Task: give the experimental result for Ir0.96Co0.04O2 (P42/mnm, film).
Answer: unit cell a = 4.466 Å

Task: give the experimental result for Rb3MgH5 (P4/ncc).
Answer: unit cell a = 8.051 Å, c = 12.348 Å, 22.23 Å³ per atom